IrSi₃As₃ is a semiconductor whose bandgap is around 1.2 eV.

The accepted value for the bandgap of argon (Ar) is about 14.2 eV.

Americium has no bandgap: it is a metal.

How wide is the bandgap in Al0.4Ga0.6Sb? It's approximately 1.16 eV.

The bandgap of uranium trialuminide is 0 eV, as it is metallic.

AlBMo is a metal, with no bandgap.